Values from experiment

When C5H11O2N (P-1, 120 K) is measured, the unit cell is 7.55 Å³ per atom.
Researchers measured BaH6Cl2O11 (P63/m) and found that its unit cell is a = 7.277 Å, c = 9.656 Å, 11.07 Å³ per atom.
Researchers measured Ce3Si2S8I (C2/c) and found that its unit cell is 24.08 Å³ per atom.
When Lu1.65Ni21B6 (Fm-3m) is measured, the unit cell is a = 10.627 Å.
When SbH3OF6 (I213) is measured, the unit cell is a = 10.12 Å, 11.78 Å³ per atom.
When H4C6NClO2 (P1, 90 K) is measured, the unit cell is 11.08 Å³ per atom.
Researchers measured SrC2N2O2 (R3c) and found that its unit cell is a = 11.862 Å, c = 12.698 Å, 12.28 Å³ per atom.
When CaC2 (Pn-3m) is measured, the unit cell is a = 5.73 Å, 15.68 Å³ per atom.
When PbS (Fm-3m) is measured, the unit cell is a = 5.936 Å, 26.15 Å³ per atom.
Researchers measured LaErO3 (Pnma) and found that its unit cell is a = 6.07 Å, b = 8.45 Å, c = 5.85 Å, 15.00 Å³ per atom.
When SiO2 (P6222) is measured, the unit cell is a = 5.013 Å, c = 5.47 Å, 13.23 Å³ per atom.
Researchers measured CrAuS2 (R3m) and found that its unit cell is a = 3.482 Å, c = 21.463 Å, 18.78 Å³ per atom.
When CuHgSI (Pna21) is measured, the unit cell is a = 7.183 Å, b = 8.343 Å, c = 6.989 Å, 26.18 Å³ per atom.
Researchers measured C5H15P2O6N (P-1, 293 K) and found that its unit cell is 8.92 Å³ per atom.
When Dy5Rh2In4 (Pbam, polycrystal, 295 K) is measured, the unit cell is c = 3.608 Å.
Researchers measured AlAs (F-43m) and found that its unit cell is a = 5.661 Å, 22.67 Å³ per atom.
When MgB1.8C0.2 (P6/mmm) is measured, the unit cell is a = 3.045 Å, c = 3.522 Å.
Researchers measured Cu1.92Zn0.98Ge0.18Si0.85Se4 (Pmn21, 295 K) and found that its unit cell is a = 7.835 Å, b = 6.743 Å, c = 6.459 Å.
When CaMg2N2 (P-3m1) is measured, the unit cell is a = 3.54 Å, c = 6.091 Å.
When Er1.015Mn0.985O3 (P63cm) is measured, the unit cell is a = 6.106 Å, c = 11.432 Å.
Researchers measured C11H6O4 (P-1, 293 K) and found that its unit cell is 10.30 Å³ per atom.
Researchers measured TbMn6Sn6 (P6/mmm, powder, HfFe6Ge6-type hexagonal, 300 K) and found that its unit cell is a = 5.533 Å, c = 9.023 Å.
Researchers measured BiH13C4SI5N (P212121, 293 K) and found that its unit cell is a = 8.533 Å, b = 12.732 Å, c = 16.195 Å, 17.60 Å³ per atom.
Researchers measured Mg32Si16O65 (P1) and found that its unit cell is 10.29 Å³ per atom.